Band gap
- NdZnAsO: 1.9 eV
- LaIrAs: 0 eV